Table 1. Band gap of some solids
Material	Eg (eV)
Tm(IO₃)₃	4.1
CdTm₂S₄	2.4